Bandgap
- Zr4Al3: 0 eV
- Zr5Sn3: 0 eV
- ZrSe2: 1.2 eV
- ZrS3: 2.1 eV
- ZrB12: 0 eV
- ZrGeTe: 0 eV
- KZrCuS3: 1.4 eV
- BaHf0.64Zr0.36S3: 1.96 eV
- BaZrN2: 1.97 eV
- HfZr2: 0 eV